The conduction band of CuSe2Cl lies approximately 1.45 eV above its valence band.

The accepted value for the energy gap of Zn2NCl is approximately 3.21 eV.

CuAlBr2Cl2 has an energy gap of around 4.39 eV.

CuAlBrCl3 is known to have an energy gap of about 4.39 eV.

It takes around 3.1 eV to lift an electron across the energy gap of CsHgNCl2O3.

Another example is nickel dichloride (NiCl2), with an energy gap of 4.7 eV.

What is the energy gap of Ba3FeS4Cl? It is around 1.65 eV.

Going from CsSnCl1.5Br1.5 to Cs4MnSb2Cl12, the energy gap rises from 2.26 eV to 2.98 eV.

It takes 2.7 eV to lift an electron across the energy gap of Cd3PCl3.